Sn4Se3S
Bandgap: 0.94 eV

Mg3Sb1.1Bi0.9
Bandgap: 0.24 eV